| Material | Eg (eV) |
|---|---|
| TiCo | 0 |
| CaLa2Ti3O10 | 3.4 |
| Ti | 0 |
| V0.3333TiS2 | 0 |